In₄Te₃
Forbidden gap: 0.48 eV

PtBiTe
Forbidden gap: 0 eV

Ce₂Te₃
Forbidden gap: 1.2 eV

NaSbTe₂
Forbidden gap: 0.47 eV